FeSi2 (P4/mmm) | measured | unit cell a = 2.73 Å, c = 5.2 Å, 12.9 Å³ per atom
C5H8O (C2/c, 200 K) | measured | unit cell a = 16.74 Å, b = 9.79 Å, c = 8.89 Å
EuDy2O4 (Pnma, powder) | measured | unit cell c = 11.94 Å
KNaNbOF5 (P4/nmm, 100 K) | measured | unit cell a = 5.91 Å, c = 8.51 Å
BaV2Ni2O8 (R-3) | measured | unit cell a = 5.04 Å, c = 22.33 Å, 12.6 Å³ per atom
CsPr2CuSe4 (Cmcm, 293 K) | measured | unit cell b = 14.82 Å
TmAgGe (P-62m, powder, hexagonal AlNiZr-type (ordered Fe2P), 300 K) | measured | unit cell a = 7.05 Å, c = 4.14 Å
PuS (Fm-3m, 300 K) | measured | unit cell a = 5.54 Å
ThCdMo3O12 (P63/m) | measured | unit cell a = 9.8 Å, c = 6.35 Å, 15.5 Å³ per atom
YPb2 (Cmcm) | measured | unit cell a = 4.55 Å, b = 16.46 Å, c = 4.45 Å, 27.8 Å³ per atom
LuGeRu (Pnma) | measured | unit cell a = 6.87 Å, b = 4.26 Å, c = 7.3 Å, 17.8 Å³ per atom
LuAl3 (Pm-3m) | measured | unit cell a = 4.19 Å
B (Pnnm) | measured | unit cell a = 5.06 Å, b = 5.62 Å, c = 6.99 Å
C4H5NO (P-1, 100 K) | measured | unit cell 9.5 Å³ per atom
Tb2Ni2Ga (Immm, polycrystal) | measured | unit cell c = 8.31 Å
H12PdC3N2Cl4 (P21/c, 297 K) | measured | unit cell 11.1 Å³ per atom
LaCuGa3 (I4/mmm) | measured | unit cell a = 4.32 Å, c = 10.44 Å
SnTe (Fm-3m) | measured | unit cell a = 6.31 Å, 31.4 Å³ per atom
DyTiTaO6 (Pnma) | measured | unit cell a = 10.98 Å, b = 7.38 Å, c = 5.21 Å
Yb11U4S22 (C2/m) | measured | unit cell 22.5 Å³ per atom
PbC6O3N4H6 (P-1, 150 K) | measured | unit cell 10.6 Å³ per atom
Sm4Si2S3O7 (I41/amd) | measured | unit cell a = 11.86 Å, c = 13.87 Å, 15.3 Å³ per atom
Ca5P3O12F (P63/m) | measured | unit cell a = 9.38 Å, c = 6.89 Å, 12.5 Å³ per atom
NiSeO4 (Cmcm) | measured | unit cell a = 5.41 Å, b = 8.1 Å, c = 6.35 Å, 11.6 Å³ per atom